Take the energy gap of Ga₂GeSnSe₆ to be 1.98 eV. For tin monosulfide, the energy gap is 1.08 eV. For Pb0.93Sn0.07Te, the energy gap is 0.16 eV. Eg(SnWO₄ (α)) = 1.7 eV. CsSnCl1.5Br1.5 exhibits an energy gap of around 2.26 eV. Pd₃Sn₂ is a metal (Eg = 0 eV).